The conduction band of Cu1.93Zn0.98Si1.03Se4 lies around 2.22 eV above its valence band.

It takes about 3.28 eV to lift an electron across the band gap of Ag2ZnSiS4.